Values from experiment

C (R-3m, along a): Change of the in-plane lattice constant a of graphite per atomic percent of substitutional boron (doped minus pure; positive means expansion) | measured | value 0.00031 nm per at.% B